Table 1. Band gap of some solids
Material	Eg (eV)
scandium(III) selenide	2.13
CuGaSSe	2.08